Li2CdGeS4 (Eg = 3.15 eV) is a wide-gap material.

Cu2CdGeS4 possesses a bandgap of about 2.05 eV.

Tm(FeGe)2 has no bandgap: it is a metal.

What is the bandgap of GeAs? It is approximately 0.8 eV.

The bandgap of LaRhGe3 is 0 eV, as it is metallic.

Ca3Ge13Rh4 has no bandgap: it is a metal.

How wide is the bandgap in Ba4Ge3S9Cl2? It's 2.91 eV.

The bandgap in Cu2BaGeSe4 amounts to approximately 1.88 eV.

Ge30P16Te8 is characterized by a bandgap of about 0.62 eV.

Another example is Ba3GeS5, with a bandgap of about 3.0 eV.